Laboratory data

CaO (Fm-3m, powder, 685 K): Pressure of the transition between rocksalt (B1) and CsCl-type (B2, Pm-3m) CaO at 685 K, down from 58.8 GPa at 295 K (negative dP/dT) | lab-measured | value 53.1 GPa
WO3 (P21/c): Pressure at which, on compression, corner-sharing monoclinic WO3-II (P21/c) transforms to the seven-coordinated, corner- and edge-sharing WO3-III (also P21/c), with a volume change of about 6% | lab-measured | value 27 GPa
CN (Pnnm): Zero-pressure bulk modulus K0 (±9 GPa) describing how the cell volume of Pnnm CN shrinks with pressure: second-order Birch-Murnaghan fit (K' = 4) to volumes measured on decompression from the 72 GPa synthesis to 1 bar, with V0 fixed at the measured 49.30 Å3 per cell | lab-measured | value 365 GPa
SiO2 (P3121, 873 K): Isotropic Young's modulus (Hill average) of quartz after heating changes it from the trigonal low form (P3121/P3221) to the hexagonal high form (beta, P6222/P6422), at 600 °C. An absolute value, not a difference; up from a mean 95.6 GPa for low quartz at room temperature | lab-measured | value 98.71 GPa
MgCl2 (R-3m, powder, 295 K): Pressure at which layered CdCl2-type alpha-MgCl2 (R-3m) begins to transform to CdI2-type beta-MgCl2 (P-3m1) on compression at room temperature; the change is reversible and the two phases coexist over about 3 GPa | lab-measured | value 0.7 GPa
V3O5 (C2/c, 295 K): Pressure at which V3O5, compressed at room temperature, passes from the insulating P2/c phase into the metallic phase (I2/c when reached by heating), a transition coupled to a lattice rearrangement; located from the upward step in infrared reflectivity at 1600 cm-1 | lab-measured | value 6 GPa
C2H3N (P21/c, 295 K): Pressure at which monoclinic (P21/c) acetonitrile transforms to the orthorhombic (Cmc21) phase on compression at room temperature, marked by the Raman lattice modes below 200 cm-1 splitting suddenly into six peaks | lab-measured | value 0.83 GPa
HgTe (F-43m, zincblende to cinnabar): zincblende -> cinnabar transition | lab-measured | value 1.5 GPa
Al (Fm-3m): Pressure above which a phase assigned as bcc appears on static compression of Al, the second step of the sequence fcc to hcp to bcc | lab-measured | value 360 GPa
Si (Fd-3m, diamond cubic (Si-I)): dc-Si to beta-Sn Si on compression, approximate | lab-measured | value 11 GPa
Ti (P63/mmc, powder, 295 K): Pressure at which hcp (alpha) Ti begins to transform to omega (P6/mmm) Ti on compression at room temperature in a nearly hydrostatic argon medium (an onset with large hysteresis, not the equilibrium pressure) | lab-measured | value 10.5 GPa
P (R-3m, 298 K): Bulk modulus B0 of A7 phosphorus, extrapolated to zero pressure by a Vinet fit to its volume under hydrostatic pressures of about 5 to 10 GPa at room temperature (with B' = 1.9 and V0 = 15.88 A^3 per atom) | lab-measured | value 68 GPa
NaCl (Fm-3m, powder): Pressure at which CsCl-type NaCl begins to revert to rocksalt on rapid decompression (up to 355 GPa/s, unheated); the CsCl type is gone at 17.2 GPa, and the forward transition starts at 28.8 GPa | lab-measured | value 20.2 GPa
Si (Fd-3m, diamond cubic, 300 K): third-order combination E2 = 2C112+C123, earlier experiment (ref. 4) | lab-measured | value -997 GPa
SrFeO2 (P4/mmm, powder, infinite-layer tetragonal): isostructural transition with contraction of a | lab-measured | value 30 GPa
Si3N4 (P63/m, powder): Approximate pressure at which beta-Si3N4 transforms reversibly to delta-Si3N4 on compression at room temperature | lab-measured | value 41 GPa